## UIr (P21/c, 4 K): Slope of the ferromagnetic saturation moment per U atom with uniaxial pressure along [010], dMs/dp, at 4 K and 1 T along the easy axis, in the zero-stress limit. Positive pressure is compressive, so the moment falls under compression and rises under tension along [010]
Experimental results
value: -3.3 1e-3 muB/kbar